[lab-measured] H13S2N3O8 (P-1, 120 K): unit cell = 8.5 Å³ per atom
[lab-measured] H5C2SN3O (P21/c, 100 K): unit cell = 10.4 Å³ per atom
[lab-measured] NpH2 (Fm-3m): unit cell = a = 5.34 Å
[lab-measured] ThPb3 (Pm-3m): unit cell = a = 4.86 Å, 28.6 Å³ per atom
[lab-measured] Zr0.85Nb0.15Ni2Ga (Fm-3m, 300 K): unit cell = a = 6.07 Å
[lab-measured] MoCl5 (C2/m): unit cell = 25.9 Å³ per atom
[lab-measured] V2MoO8 (Cmm2): unit cell = a = 3.62 Å, b = 19.4 Å, c = 4.13 Å, 13.2 Å³ per atom
[lab-measured] C8H6BrNS2 (P21, 100 K): unit cell = 12.4 Å³ per atom
[lab-measured] LiNd2TlMo4O16 (C2/c): unit cell = 14.0 Å³ per atom
[lab-measured] CsBi3Se5 (Pnma, 293 K): unit cell = a = 22.74 Å, b = 4.17 Å, c = 12.47 Å, 32.9 Å³ per atom
[lab-measured] LaCo13 (Fm-3c): unit cell = a = 11.33 Å, 13.0 Å³ per atom
[lab-measured] MnH6C6SO6 (Pnma, 293 K): unit cell = a = 7.35 Å, b = 18.16 Å, c = 6.72 Å, 11.2 Å³ per atom
[lab-measured] ErAgGe (P-62m): unit cell = a = 7.06 Å, c = 4.17 Å
[lab-measured] Cu2SnS3 (Cc, powder): unit cell = a = 6.65 Å, b = 11.53 Å, c = 6.66 Å
[lab-measured] EuNbO3 (Imma, 300 K): unit cell = a = 5.68 Å, b = 8.03 Å, c = 5.69 Å, 13.0 Å³ per atom
[lab-measured] LiNb0.4Ta0.6O3 (R3c): unit cell = a = 5.15 Å, c = 13.8 Å
[lab-measured] MgCd(CO3)2 (R-3, powder): unit cell = a = 4.78 Å, c = 15.7 Å
[lab-measured] Ti0.962Al1.016W0.022 (P4/mmm, 295 K): unit cell = c = 4.07 Å
[lab-measured] C4H10N2S (P21/c, 100 K): unit cell = 9.2 Å³ per atom
[lab-measured] La5Si3 (I4/mcm): unit cell = a = 7.98 Å, c = 14.11 Å, 28.0 Å³ per atom
[lab-measured] Li2FeSiO4 (Pmn21): unit cell = a = 6.28 Å, b = 5.35 Å, c = 4.97 Å, 10.4 Å³ per atom
[lab-measured] CaCO3 (R-3c, 298 K): unit cell = a = 4.99 Å, c = 17.03 Å, 12.2 Å³ per atom
[lab-measured] BiPt (P63/mmc, powder, 295 K): unit cell = a = 4.31 Å, c = 5.49 Å
[lab-measured] K4CrN2O10 (P21/c, 293 K): unit cell = 15.7 Å³ per atom
[lab-measured] EuZn2Sb2 (P-3m1, trigonal): unit cell = a = 4.49 Å, c = 7.61 Å
[lab-measured] C9H5ClNO (P-1, 293 K): unit cell = 11.2 Å³ per atom
[lab-measured] HgI2 (I41/acd, 293 K): unit cell = a = 12.39 Å, c = 24.89 Å, 39.8 Å³ per atom
[lab-measured] Mn2O3 (Ia-3): unit cell = a = 9.43 Å, 10.5 Å³ per atom
[lab-measured] TmAu (Cmcm): unit cell = a = 3.62 Å, b = 10.78 Å, c = 4.57 Å
[lab-measured] Fe7Se8 (P3121): unit cell = a = 7.17 Å, c = 17.46 Å, 17.3 Å³ per atom
[lab-measured] Na4Mg(GeSe3)2 (C2): unit cell = a = 7.72 Å, b = 11.99 Å, c = 7.1 Å
[lab-measured] SrMnO3 (P63/mmc): unit cell = a = 5.44 Å, c = 9.07 Å, 11.6 Å³ per atom